Table 1. Band-gap energy of some solids
Material	Eg (eV)
Gd₂SeO₂	3.6
GdPdBi	0.08
Gd₂Ti₂S₂O₅	1.88
CsHgGdSe₃	2.54
Gd₄Ti(SeO)₄	0.38
gadolinium orthochromite	3.21
Gd1.05Sc0.95Se3	1.2
Gd₃Ga₃Al₂O₁₂	5.96
gadolinium titanate	3.5
gadolinium oxide	5.3